Manganese disulfide is a semiconductor with a band gap of around 2.0 eV.

Li₃CaMnN₃ is known to have a band gap of 1.19 eV.